Experimental results

Experiments find that Nd(GeRh)2 (I4/mmm, 4.2 K) has a saturation moment per atom of 0.52 μB.
Experiments find that FeCo2Al (Fm-3m, polycrystal, 4.2 K) has a saturation moment per atom of 1.4 μB.